TeI (α) and Li6PS5I have band gaps of 1.32 and 3.91 eV, respectively. What is the band gap of Cs2NaScI6? It is 3.1 eV. Sn2SbS2I3 has a band gap of approximately 1.5 eV.